Table 3. Bandgap of some solids
Material	$E_g$ (eV)
Ge5Ir3Y2	0
LiGaGe2Se6	2.64
Ho(FeGe)2	0
GeBi4Te7	0.21